Laboratory data

- BeCr2O4 (Pnma, roughly, by susceptibility and specific heat, on a polycrystal): Néel temperature (measured) 26 K